Table 3. Band gap of some solids
Material	E_g (eV)
InGaZn₉O₁₂	3.02
NaInS0.5Se1.5	2.48
CuInS0.4Se1.6	0.99
Al0.9In1.1Se3	2.3
NaIn₅S₈	2.4
Cd₃In₂Te₆	1.16